{"formula": "LiInSe2 (Pna21, optical absorption, 295 K)", "source": "experimental", "band gap [eV]": 2.8}
{"formula": "Co2GeO4 (Fd-3m, diffuse reflectance)", "source": "experimental", "band gap [eV]": 3.16}
{"formula": "Sb2Te3 (R-3m, film, layered quintuple-layer crystal, scanning tunneling spectroscopy, 5 K)", "source": "experimental", "band gap [eV]": 0.17}
{"formula": "SnS (Pnma, alpha-SnS, orthorhombic Pnma)", "source": "experimental", "band gap [eV]": 1.05}
{"formula": "Cd0.9432Zn0.0568Te (F-43m, photoacoustic absorption edge, 300 K)", "source": "experimental", "band gap [eV]": 1.55}
{"formula": "NaInO2 (R-3m, powder, rhombohedral delafossite, diffuse reflectance spectroscopy (Kubelka-Munk))", "source": "experimental", "band gap [eV]": 3.9}
{"formula": "Cs2AgBiBr6 (Fm-3m, powder, cubic double perovskite, UV-Vis absorption)", "source": "experimental", "band gap [eV]": 2.05}
{"formula": "ZrNCl (R-3m)", "source": "experimental", "band gap [eV]": 2.5}
{"formula": "Al0.22Ga0.78As (F-43m, zincblende alloy, photoluminescence, 1.8 K)", "source": "experimental", "band gap [eV]": 1.85}
{"formula": "Ga0.995Si0.005Se (P-6m2, film, 8 layers, steady-state photocapacitance and deep-level optical spectroscopy, 20 K)", "source": "experimental", "band gap [eV]": 2.16}
{"formula": "YbSe (Fm-3m, film, optical absorption edge (4f to 5d) at zero pressure)", "source": "experimental", "band gap [eV]": 1.5}
{"formula": "Al0.234Ga0.766N (P63mc, wurtzite (hexagonal), spectroscopic transmittance/reflectance)", "source": "experimental", "band gap [eV]": 3.82}